Table 7. Band gap of some solids
Material	$E_g$ (eV)
Pb2.8SBr1.8I1.9	2.29
nonacobalt octasulfide	0
Bi2Te2S	0.22
Tl6SI4	2.04
EuErCuS3	1.93
Ni3Sn2S2	0